SrAlSiH is a semiconductor. Its band gap is 0.63 eV.

What is the band gap of Sr2ZnCu2(SeO)2? It is 2.16 eV.

SrZnSnS4 exhibits a band gap of 2.83 eV.

SrPt3P is a metal ($E_g$ = 0 eV).

Sr3AlSb3 is a semiconductor. Its band gap is around 0.7 eV.

Rh2Sr is a metal, with no band gap.